ZnCr2Se4 is a semiconductor whose gap is 1.28 eV. For Re6Se8Cl2, the gap is around 1.58 eV. The gap in Se (hexagonal) amounts to about 1.8 eV. Eu3Ag2Ge2Se8 exhibits a gap of approximately 2.0 eV.